The forbidden gap is 1.95 eV for Ag0.5In0.5ZnS2, 3.27 eV for Na₂In₂SiS₆, 2.8 eV for Ba₃In₂O₆, 0.9 eV for Cu0.68Ag0.3InTe2, 1.35 eV for In₂Se₃ (R3m) and 2.81 eV for Zn₃In₂S₆.